Cu3NbS3.2Se0.8 is a semiconductor with a band gap of 2.43 eV. Sr2Nb2O7 possesses a band gap of 3.9 eV.